- NaSbSe2 (Fm-3m): unit cell (experimental) a = 5.97 Å
- Ti0.96Sc0.04O2 (I41/amd, nanostructure): unit cell (experimental) a = 3.81 Å, c = 9.53 Å
- Sc3RuC4 (C2/m, 293 K): unit cell (experimental) 11.5 Å³ per atom
- CsS (Immm): unit cell (experimental) a = 5.23 Å, b = 6.99 Å, c = 9.62 Å, 44.0 Å³ per atom
- CrB2H24C6N2 (C2/c): unit cell (experimental) 8.4 Å³ per atom
- TiTe2 (P-3m1): unit cell (experimental) a = 3.77 Å, c = 6.53 Å, 26.7 Å³ per atom
- Ag3As0.15Sb0.85S3 (R3c, 299 K): unit cell (experimental) a = 11.02 Å
- K4HgSe3O (P21, 100 K): unit cell (experimental) 30.0 Å³ per atom
- RbCeH2S2O9 (P21/c, 296 K): unit cell (experimental) 13.6 Å³ per atom
- Sr3Ti2O7 (I4/mmm, film, 50 nm): unit cell (experimental) c = 20.41 Å
- SrFeO2 (P4/mmm, powder, 295 K): unit cell (experimental) a = 3.99 Å, c = 3.47 Å
- HoSO4F (Pnma, powder): unit cell (experimental) a = 8.31 Å, b = 6.92 Å, c = 6.38 Å
- SiGe (Fd-3m): unit cell (experimental) a = 5.54 Å
- KTlO (C2/m): unit cell (experimental) a = 12.91 Å, b = 3.62 Å, c = 6.28 Å
- AlBiTeCl4 (I-4): unit cell (experimental) a = 12.27 Å, c = 11.45 Å, 30.8 Å³ per atom
- La10Ga5Cl4 (I4/mcm): unit cell (experimental) a = 8.05 Å, c = 32.05 Å, 27.3 Å³ per atom
- GaH4C6S2NCl4 (P212121, 296 K): unit cell (experimental) a = 8.69 Å, b = 9.69 Å, c = 14.62 Å, 17.1 Å³ per atom
- PrPtIn (P-62m): unit cell (experimental) a = 7.65 Å, c = 4.05 Å
- GeBr2 (P21/c): unit cell (experimental) 30.5 Å³ per atom
- CsNdCdTe3 (Cmcm, 293 K): unit cell (experimental) a = 4.57 Å, b = 16.75 Å, c = 11.97 Å, 38.2 Å³ per atom
- Pd0.99Te0.21Bi0.80 (P63/mmc): unit cell (experimental) a = 4.21 Å, c = 5.69 Å
- C4H7O2N3S (P2/c, 200 K): unit cell (experimental) 9.5 Å³ per atom
- Rb2UPt3Se6 (Fmmm, 100 K): unit cell (experimental) a = 10.05 Å, b = 14.79 Å, c = 17.47 Å, 27.0 Å³ per atom
- Cs2Ca3S4O16 (P21/c, 299 K): unit cell (experimental) 16.0 Å³ per atom